| Compound | Bandgap (eV) |
|---|---|
| LuFeO₃ | 2.06 |
| Os₂Lu | 0 |